Na2GeSe3 is characterized by a bandgap of around 2.6 eV. CeNi2Ge2 is a metal, with no bandgap. CeRu2Ge2 is a metallic conductor, and has no bandgap. E_g(ZnEuGeS4) = 2.26 eV. What is the bandgap of Ge13Lu3Ru4? It has none, as it is a metal. For K2EuGeSe5, the bandgap is approximately 1.84 eV.